Table 8. Band gap of some solids
Material	E_g (eV)
YCo2	0
Ir3Si5Y2	0